Table 1. Band gap of some solids
Material	E_g (eV)
Cu2GeS1.2Se1.8	1.26
CuGa0.3Al0.7O2	2.1
CsCuCe₂S₆	2.0
Ba₃ScInO₅Cu₂S₂	2.41
LiCu₃TiS₄	2.23
CuSnCrS₄	0.9